Values from experiment

composition	unit cell (lab-measured)
Pr2Fe17 (R-3m, rhombohedral Th2Zn17-type, hexagonal setting, 300 K)	a = 8.58 Å, c = 12.47 Å
BP (F-43m)	a = 4.54 Å, 11.7 Å³ per atom
Cs4Hf3Se14 (C2/c, 153 K)	a = 22.76 Å, b = 8.84 Å, c = 14.28 Å
IrSi3P3 (Cm, 100 K)	a = 6.59 Å, b = 7.25 Å, c = 5.49 Å
MoS2 (P63/mmc, powder)	a = 3.16 Å, c = 12.28 Å
Ho2Be2GeO7 (P-421m, powder, 295 K)	c = 4.78 Å
BaCdSbF (P4/nmm, 200 K)	a = 4.58 Å, c = 9.74 Å, 25.5 Å³ per atom
ScVO4 (I41/amd, powder)	a = 6.78 Å, c = 6.13 Å
C7H5ClO2 (P-1, 200 K)	11.1 Å³ per atom
K2TiSi6O15 (Cc)	13.7 Å³ per atom
K2GeAs2 (Ibam)	a = 7.03 Å, b = 13.29 Å, c = 6.55 Å, 30.6 Å³ per atom
VFe0.95Sb (F-43m, 300 K)	a = 5.83 Å
Ba2TmTaO6 (Fm-3m)	a = 8.41 Å
SnPbS2 (Pnma)	a = 11.43 Å
Ti0.8Nb0.2O0.0021 (Cmcm)	a = 3.16 Å, b = 4.85 Å, c = 4.65 Å
As2S2O9 (Pc)	14.1 Å³ per atom